Reported measurements

composition, source, value [K]
"Cu4O3 (I41/amd, powder): Néel temperature (long-range antiferromagnetic order) of Ag2Cu2O3, which is Cu4O3 with half of its Cu (all the Cu(I) sites) replaced by Ag; the same source gives 40 K for Ag-free Cu4O3", measured, 65
"MnGaCo2 (Fm-3m, polycrystal): Ferromagnetic Curie temperature of Co2MnGa with half of the Co replaced by Rh (CoRhMnGa, L21 with Co and Rh mixed on one site); the temperature itself, not a shift", measured, 408
"La(MnGe)2 (I4/mmm): Spin-reorientation temperature, below which the Mn moments rotate within the canted ferromagnetic state, of LaMn1.625Fe0.375Ge2, with 18.75% of the Mn replaced by Fe", measured, 175
"Zn(CoO2)2 (Fd-3m, film): Approximate temperature up to which ferrimagnetic order persists in ZnCo2O4 with roughly 20-25% Ni (estimated from sputter rates; Ni3+ on octahedral sites, antiparallel to Co); the undoped spinel is only a weak uncompensated antiferromagnet", measured, 100
"FeSi (P213, film, 5 nm, (111) face): Approximate ferromagnetic ordering temperature of the surface layer of a nominally 5 nm uncapped FeSi(111) film whose top is oxidised by air; bulk FeSi does not order", measured, 120
"In (I4/mmm, polycrystal): superconducting transition temperature of In with 3.002 at.% Sn (pure In: 3.40 K)", measured, 3.647
"LaCrSb3 (Pbcm): Ferromagnetic Curie temperature of single-crystal LaCrSb3 with no V, the reference for the V-substituted series", measured, 133
Fe (Fm-3m): Ferromagnetic Curie temperature of the fcc Fe-Cu solid solution with 50% of the Fe atoms replaced by Cu (uncertainty 5 K), measured, 505
"TiAlCo2 (Fm-3m, polycrystal): Ferromagnetic Curie temperature of Co2TiAl with 75% of the Ti replaced by Cr (Co2Ti0.25Cr0.75Al), up from about 120 K reported for pure Co2TiAl", measured, 410
"MnGaPt (P63/mmc, film): Spin reorientation temperature on cooling from the ferromagnet to a canted state (ferromagnetic along c, with an in-plane component ordered antiferromagnetically along c)", measured, 160
"Cu3P (P63cm): Second copper-vacancy ordering temperature in Cu2.79P: on cooling below it, the vacancy occupation of the 2x2 superstructure becomes modulated along c with wave vector (0, 0, 0.31), roughly tripling the c axis", measured, 190
"Co2Ge (Pnma): Curie temperature of atomically ordered orthorhombic Co2Ge, below which the Co spins order ferromagnetically (parallel)", measured, 46.4
"FeSe (P4/nmm, powder): Onset temperature on heating of the endothermic change of tetragonal P4/nmm FeSe into NiAs-type P63/mmc Fe0.96Se plus a little iron (peritectoid); the tetragonal phase is the stable one below it", measured, 733
"CoB (Pnma): Ferromagnetic Curie temperature of Co0.2Mn0.8B, that is CoB with 80% of the Co replaced by Mn", measured, 510
"CsVI3 (P63/mmc): Néel temperature of CsVI3 (uncertainty 1 K): antiferromagnetic order, with V spins antiparallel from one V plane to the next along the c-axis chains and in a 120° triangular arrangement within each plane (easy-plane type)", measured, 32
"LaCoO3 (R-3c, polycrystal): Ferromagnetic transition temperature with 10% of the Co replaced by Ni (undoped LaCoO3 showed no transition)", measured, 20
"Mn3NiN (Pm-3m, film, 10 nm): Néel temperature (non-collinear antiferromagnetic order, ferrimagnet-like above it) of a 10 nm (001) film stretched along [001] to c = 3.905 A by biaxial in-plane compression (-0.26%, inferred from c). The unstrained target has a = 3.8805 A and T_N = 235 K", measured, 180
"La2Co2Se2O3 (I4/mmm): Néel temperature of La2Co2O3Se2, below which the Co spins take on long-range antiferromagnetic order", measured, 220
"LiCrO2 (R-3m, powder): Curie-Weiss temperature of the Cr spins, fitted to the susceptibility between 450 and 800 K; negative means the net exchange is antiferromagnetic, so parallel spins cost energy", measured, -620
"Nb3CrS6 (P6322): Magnetic ordering temperature of CrNb3S6 in zero field: paramagnet above, chiral helimagnet below (ferromagnetic Cr planes, with spins turning slowly from plane to plane in a long-period helix along c)", measured, 129.58
"SrHfO3 (Pm-3m, powder): Temperature above which SrHfO3 is cubic Pm-3m; below it (seen from 1353 K down to 1000 K) antiphase rotation of the oxygen octahedra orders it into tetragonal I4/mcm, by a transition consistent with second order", measured, 1360
"Zn(CrS2)2 (Fd-3m, powder): Néel temperature of helical antiferromagnetic order in ZnCr2S4 with 10% of the Cr replaced by Al (ZnCr1.8Al0.2S4), down from 15.5 K without Al", measured, 14.5
"Al(FeB)2 (Cmmm, powder): Curie temperature of the ferromagnetic component with Mn on 22.8% of the Fe sites, down from 292.4 K without Mn", measured, 212.25
MnNi3 (Pm-3m): Ferromagnetic Curie temperature of MnNi3 with 50% of the Mn replaced by Al, measured, 495